The conduction band of SrCdSnS4 lies 2.05 eV above its valence band. The band gap of distrontium titanate (Sr2TiO4) is approximately 3.52 eV. For SrGe3, the band gap is zero. The conduction band of Sr2V2Se3O13 lies 2.96 eV above its valence band. With a band gap of about 3.9 eV, SrMg3SiN4 is a wide-gap material. Sr2GaNbO6 is characterized by a band gap of around 3.8 eV.